{"formula": "MoWS4 (P-6m2, nanostructure, 1 layer): Degree of alloying around Mo atoms in a monolayer of nominal Mo0.5W0.5S2 (58% W in the imaged area) cleaved from a crystal grown at 980 degC: the observed share of W among a Mo atom's six nearest metal neighbours, divided by the share for random mixing. 100% is random, less means clustering of like atoms, and more means a preference for Mo-W pairs. The authors read this value as random mixing", "source": "experimental", "value [%]": 95}
{"formula": "InAs (F-43m): Volume collapse of InAs at its pressure-induced zinc-blende to rock-salt transition near 7 GPa (positive: the volume decreases)", "source": "experimental", "value [%]": 17}
{"formula": "ZnCu2SnSe4 (I-4, film): Relative increase of lattice constant a from Cu2ZnSnSe4 to AgCuZnSnSe4, i.e. with half of the Cu (not Zn) replaced by Ag; positive means expansion, nearly linear in Ag content", "source": "experimental", "value [%]": 2.5}
{"formula": "LiBr (Fm-3m, film): Shortening of the nearest-neighbour Li-Br distance when LiBr changes from rocksalt to the metastable wurtzite structure, relative to rocksalt (positive means shorter in wurtzite)", "source": "experimental", "value [%]": 8}